Table 1. Forbidden gap of some solids
Material	E_g (eV)
Hg2Nb2O7	1.8
Sr2GaNbO6	3.8
Eu2ZnGe2S6O	2.35
Sr3Sc2Cu2S2O5	3.14